Y3Al5O12 has a wider forbidden gap (6.5 eV) than La5Cu6.33O4S7 (2.0 eV). The valence and conduction bands of ScCuCa0.01O2 are separated by about 3.91 eV. Fe2TiO5 is a semiconductor with a forbidden gap of 2.2 eV.